Measured properties

Experiments find that C4H5N2 (P21/c, 293 K) has a unit cell of 8.75 Å³ per atom.
Experiments find that Mn(BiTe2)2 (R-3m, powder, 295 K) has a unit cell of a = 4.324 Å, c = 40.888 Å.
Experiment gives SrSn (Cmcm) a unit cell of a = 5.045 Å, b = 12.04 Å, c = 4.494 Å.
Experiment gives MoO3 (Pnma, 293 K) a unit cell of a = 13.853 Å, b = 3.696 Å, c = 3.961 Å, 12.68 Å³ per atom.
Experiment gives CuNbO3 (C2/m, powder) a unit cell of a = 9.499 Å, b = 8.439 Å, c = 6.768 Å.
Experiments find that Eu2Si5N8 (Pmn21, powder) has a unit cell of a = 5.713 Å, b = 6.819 Å, c = 9.337 Å.
Experiments find that InAs0.1P0.9 (F-43m, 300 K) has a unit cell of a = 5.889 Å.
Experiment gives NaNpH2SO7 (C2/c, 298 K) a unit cell of 12.37 Å³ per atom.